Sr2Cu(ClO)2 has a band gap of 2.0 eV. Cu2PbSiS4 ($E_g$ = 1.69 eV) is a semiconductor. The band gap of LaGdCuO4 is around 1.8 eV. CuIn0.88Ga0.12Se2 and MnCu2GeSe4 have band gaps of 1.02 and 1.48 eV, respectively. For Cu2HgGeS4, the band gap is 1.6 eV.